Reported measurements

Fe0.92O (Fm-3m, 295 K) by measurement -> electronic permittivity 10.8
Ga2O3 (C2/m, beta (monoclinic), along b) by measurement -> electronic permittivity 3.607
BaAl2B2O7 (R32, along c) by measurement -> electronic permittivity 2.3
Al0.8In0.2N (P63mc, film, along c, 300 K) by measurement -> electronic permittivity 4.8
AgF (Fm-3m) by measurement -> electronic permittivity 2.99
Fe2Mo3O8 (P63mc, in the basal plane, at a low temperature, by infrared reflectivity, on a single crystal) by measurement -> electronic permittivity 4.7
GaN (P63mc, film, wurtzite, in the basal plane, 300 K) by measurement -> electronic permittivity 5.01
GeO2 (P42/mnm, in the basal plane) by measurement -> electronic permittivity 4.1
LiNbGeO5 (Pnma, along c) by measurement -> electronic permittivity 4.4
PbSe (Fm-3m) by measurement -> electronic permittivity 22.9
KI (Fm-3m) by measurement -> electronic permittivity 2.62
LaOMnAs (P4/nmm, ceramic, tetragonal, 294 K) by measurement -> electronic permittivity 8